Forbidden gap
- Sr2CaTeO6: 3.75 eV
- CaAl2Si2: 0 eV
- Ca5Sb2(NH)2: 1.88 eV
- CaNi2As2: 0 eV